Values from experiment

Researchers measured MnAs (P63/mmc, below 8 K, from the heat capacity, on a polycrystal) and found that its Sommerfeld coefficient is 7.97 mJ/(mol K²). Researchers measured LuNi2B2C (I4/mmm, at low temperatures, by heat capacity in 9 T, on a polycrystal) and found that its Sommerfeld coefficient is 20.6 mJ/(mol K²). When TaSnS2 (P63/mmc, at a low temperature, from the heat capacity, on a single crystal) is measured, the Sommerfeld coefficient is 4.45 mJ/(mol K²). When CoAs (Pnma, from 4.5 to 7 K, from the heat capacity, on a single crystal) is measured, the Sommerfeld coefficient is 6.83 mJ/(mol K²).